Bandgap
- Ni3S2: 0 eV
- LiBa2InS4: 3.05 eV
- Cu2BaSnS4: 1.95 eV
- FeC2(SN)2: 3.2 eV